Reported measurements

| formula | value [GPa], lab-measured |
|---|---|
| NiH2SO5 (C2/c, (C2/c setting): Linear modulus of the a axis (C2/c setting, a = 6.826 A) of monoclinic NiSO4·H2O under hydrostatic pressure (not uniaxial stress), M = -a dP/da at zero pressure, fitted from 0 to 2.30 GPa; positive means that a shortens under pressure | 401 |